For Li2RuO3, E_g = 0.11 eV.

Cu2OSeO3 is characterized by a forbidden gap of 2.5 eV.